Values from experiment

Cu2Sb (P4/nmm, 533 K): Approximate solid solubility limit of Sn in Cu2Sb at 260 °C (the most Sn the phase dissolves at equilibrium, in atomic percent), from the measured Sn-Sb-Cu isothermal section | measured | value 6.2 at.% Sn